BaZn(TeO₃)Cl₂ has a 4.48 eV forbidden gap.

BaFMgBi's forbidden gap is 0.9 eV.

For BaGa₂SnSe₆, E_g = 1.95 eV.

With a forbidden gap of about 10.59 eV, BaF₂ is an insulator.

The forbidden gap in BaNbO₂N amounts to around 1.7 eV.

It takes around 3.97 eV to lift an electron across the forbidden gap of Sr0.98Ba0.02SnO3.